CaAu₅ is a metallic conductor, and has no forbidden gap.

What is the forbidden gap of Ca₂FeClO₃? It is 2.19 eV.

Ca₃V₂O₈ is characterized by a forbidden gap of around 3.55 eV.

The forbidden gap is 6.05 eV in Na₂Ca₂(CO₃)₃, against 2.7 eV in Sr₂CaMoO₆.

Consider Ca₂CdP₂, which has a forbidden gap of 1.98 eV.